When Cs3Sb2Br9 (P-3m1, powder, layered vacancy-ordered perovskite, UV-vis reflectance) is measured, the optical gap is 2.31 eV.

When Sr2Mg(BO3)2 (C2/m, UV cut-off edge in transmission) is measured, the optical gap is 7.21 eV.

Researchers measured NdScO3 (Pnma, extrapolated as a direct edge, at an unstated temperature, by spectroscopic ellipsometry, on a film) and found that its optical gap is 5.52 eV.

Researchers measured Rb2LiY0.995Ce0.005Br6 (Fm-3m, host exciton peak in time-resolved luminescence excitation spectrum, 10 K) and found that its optical gap is 6.26 eV.

When KInSe2 (C2/c, at an unstated temperature, from a Tauc plot of absorption, on a film) is measured, the optical gap is 2.71 eV.

When Cd0.95Ni0.05O (Fm-3m, film, optical transmittance) is measured, the optical gap is 2.57 eV.

Researchers measured Cd0.985Pb0.015O (Fm-3m, film, optical absorption) and found that its optical gap is 2.53 eV.

Researchers measured CdO (Fm-3m, film, room-temperature transmission) and found that its optical gap is 2.34 eV.